Band gap
- caesium silver antimony bromide (Cs₂AgSbBr₆): 1.64 eV
- Cs₄PbI₆: 3.38 eV
- cesium lithium yttrium bromide (Cs₂LiYBr₆): 5.7 eV
- Cs4HgSe4HO0.5: 1.7 eV
- CsPbPSe₄: 2.08 eV
- Cs2SnCl2.57Br3.43: 3.51 eV